How wide is the forbidden gap in silver chromium diselenide? It's 0.5 eV. Silver(I) sulfite has a 3.31 eV forbidden gap.